Measured properties

| compound | unit cell, experimental |
|---|---|
| KNd2CuS4 (Cmcm, 153 K) | a = 4.058 Å, b = 13.744 Å, c = 13.927 Å |
| Zn2Nd3Sb3O14 (R-3m, powder, tripod kagome, rhombohedral pyrochlore derivative, hexagonal setting, 300 K) | a = 7.462 Å, c = 17.363 Å |
| Sm2Ge2Ru (C2/m) | 21.35 Å³ per atom |
| CoB2P3H26C6N6O13 (C2/c, 293 K) | 8.10 Å³ per atom |
| Li2PtF6 (P42/mnm, 150 K) | a = 4.643 Å, c = 9.123 Å, 10.93 Å³ per atom |
| Ir0.59Co0.41O2 (P42/mnm, film) | a = 4.4 Å, c = 3.08 Å |
| NbInO4 (P2/c) | 11.96 Å³ per atom |
| C14H8CuN6O2 (P-1, 100 K) | a = 4.172 Å, b = 6.963 Å, c = 11.361 Å |